Ti75Ta25 has an energy gap of 0 eV. It is a metal. Titanium dihydride (TiH2) is a metal (Eg = 0 eV). KLaTiO4 possesses an energy gap of 4.09 eV. The conduction band of RbTiPO5 lies 3.35 eV above its valence band. The energy gap of Ti0.993V0.007O2 (3.18 eV) is narrower than that of Ti0.995V0.005O2 (3.21 eV). Rb1.54Cu0.77Ti7.23O16 is a semiconductor with an energy gap of 2.35 eV. BaLa4Ti4O15 has an energy gap of about 3.85 eV. What is the energy gap of Ti3S? It has none, as it is a metal. For Cu3TiO4, Eg = 2.15 eV.